Laboratory data

| formula | value [eV], experimental |
|---|---|
| SiC (R3m, 15-layer polytype): Depth of the acceptor-like tungsten deep level below the conduction-band edge (Ec minus level energy, positive into the gap) in n-type 15R-SiC doped with trace W by ion implantation and annealing | 1.14 |
| GaAs (F-43m, film): Allowed direct gap (valence-band top to the Gamma-derived conduction state, above the minimum gap) of the (GaAs)1/(AlAs)1 (001) superlattice (n = 1) | 2.2 |
| SiO2 (P3121): Luminescence peak energy of the exciton self-trapped at a Ge impurity in alpha-quartz, down from 2.6-2.7 eV for the self-trapped exciton of the pure crystal (a strongly relaxed emission, not a band edge) | 2.3 |
| C (Fd-3m): Activation energy for migration of the carbon self-interstitial in diamond to a vacancy, where the two annihilate (barrier height, positive; uncertainty 0.15 eV), from first-order annealing at 420-540 C | 1.68 |
| AlAs (F-43m, film): Indirect (X) band gap, from photoluminescence extrapolated to 0 K, of an Sb-rich AlSb/AlAs (001) digital-alloy superlattice with a nominal period of 4.0 monolayers AlSb and 0.8 monolayer AlAs (unequal layers, mean composition AlAs0.08Sb0.92), lattice-matched to GaSb; the random alloy of the same composition gives 1.619 eV | 1.602 |
| AlCuSe2 (I-42d, film): Activation energy (depth below the conduction band) of the donor in the Zn-related donor-acceptor pair emission at 2.51 eV in lightly Zn-doped CuAlSe2 | 0.11 |
| ZnO (P63mc): Migration barrier of the oxygen vacancy in n-type ZnO, taken as the activation energy of its annealing stage near 550 K | 1.8 |
| BeO (P63mc, 300 K): Peak photon energy of the higher of two absorption bands of an electron trapped at Zn on a Be site (Zn+ centre) in BeO with 350 ppm Zn, isotropic, at 300 K | 3.1 |
| SrO (Fm-3m): Photon energy of the lowest Pb2+ excitation band (A band, 6s2 1S0 to 6s6p 3P1) in Pb-activated SrO, with Pb as a luminescent dopant on the Sr site (amount not stated). It is a dopant transition lying below the host's absorption edge, not the host's band gap | 3.5 |
| CsCl (Pm-3m): Photon energy of the lowest of three luminescence bands seen in Br-doped CsCl, in a study of excitons localized at Br ions (emission after lattice relaxation, not an absorption edge or band gap) | 3.84 |
| GaCuS2 (I-42d, powder, 295 K): Depth below the conduction band minimum of the partly filled intermediate band made by Sn on 2-4% of the Ga sites of CuGaS2, from the extra sub-gap absorption peak (approximate) | 0.7 |
| Ga2Se3 (Cc, film): Depth below the Fermi level (positive = below) of the peak of the occupied Cr 3d state that Cr adds to Ga2Se3, about 1.8 eV, with up to about 8% of the cations Cr. The valence band maximum lies a few tenths of an eV below the Fermi level and moves by no more than 0.1 eV, so the state lies in the upper valence band and the film stays semiconducting | 1.8 |